Experimental results

Researchers measured CoPdO2 (R-3m, (0001) face) and found that its work function is 7.8 eV.
Researchers measured SnO (P4/nmm, film) and found that its work function is 5.2 eV.
Researchers measured Pd (Fm-3m, (100) face) and found that its work function is 5.3 eV.
When W (Im-3m, (321) face) is measured, the work function is 4.49 eV.